Table 3. Band gap of some solids
Material	$E_g$ (eV)
gadolinium orthochromite (GdCrO3)	3.21
Ti0.997V0.003O2	3.16
CrFeO3	1.67
Bi2O2(OH)(NO3)	3.24
CuTaO3	2.23
Bi0.6Dy0.4VO4	2.62
Gd4Ti(SeO)4	0.38
BaAl2B2O7	6.19
U3F12(H2O)	3.8
LaBiFe2O6	2.17